Table 3. Gap of some solids
Material	Eg (eV)
cobalt iodate (Co(IO3)2)	3.7
Co0.3333TiS2	0
cobalt triantimonide (CoSb3)	0.23
cobalt(II) chloride	3.35
cobalt monoaluminide	0
Y2Co17	0
UCoGe	0
cobalt titanate (CoTiO3)	2.25
cobalt diantimonide (CoSb2)	0.17
CoBi3	0